Gap
- RbBiS2: 1.36 eV
- Hg3AsS4Br: 2.43 eV